Values from experiment

Researchers measured CeRhIn4.7Sn0.3 (P4/mmm, tetragonal HoCoGa5-type) and found that its magnetic order is antiferromagnetic.
Researchers measured AlCo2Tb2 (Immm, at 2 K, by neutron diffraction, on a polycrystal) and found that its magnetic order is ferrimagnetic.
Researchers measured SrEr2O4 (Pnma, powder, orthorhombic Pnam) and found that its magnetic order is antiferromagnetic.
When URu2Si2 (I4/mmm, with a hidden order of unknown kind below 17.5 K) is measured, the magnetic order is none.
When Co(SbO3)2 (P42/mnm, at low temperature) is measured, the magnetic order is antiferromagnetic.
Researchers measured CeAgSb2 (P4/nmm, tetragonal) and found that its magnetic order is ferromagnetic.
Researchers measured PuAs (Fm-3m, by neutron diffraction, on a single crystal, at low temperature) and found that its magnetic order is ferromagnetic.
When Fe5Si3 (P63/mcm, on a rapidly quenched bulk sample) is measured, the magnetic order is ferromagnetic.